Band gap
- Mg0.375Mn0.625GeN2: 2.7 eV
- GeSbBiTe4: 0.2 eV
- Ge12Pt4Th: 0 eV
- Si0.068Ge0.916Sn0.016: 0.71 eV
- GeSnS3: 2.23 eV
- RuGe: 0.15 eV
- Ag2In2GeSe6: 1.55 eV
- TlInGe2Se6: 2.38 eV
- bismuth germanate (Bi4Ge3O12): 4.1 eV
- CeNi2Ge2: 0 eV